Table 3. Band-gap energy of some solids
Material	E_g (eV)
yttrium palladium borocarbide (YPd₂B₂C)	0
Y₃Ir	0
CsHgYSe₃	2.54
Pt₃Y₇	0